[experimental] InAs (F-43m, film, 20 K): Average spin magnetic moment per Fe atom at 20 K in a 5 T field (not fully saturated), with 5% of In replaced by Fe: value = 2.49 muB per Fe atom
[experimental] In2O3 (Ia-3, film, 295 K): Room-temperature ferromagnetic saturation moment, averaged over all Fe atoms (not the local moment of one Fe ion), in an oxygen-deficient In2O3 film with Fe replacing 5% of the In: value = 0.39 muB per Fe atom